SiNi2 (Pnma): Measured solid solubility limit of Pt in Ni2Si at 1073 K (approximate; the source does not say whether the percentage is of all atoms or of the metal sites) by measurement -> value 8 % Pt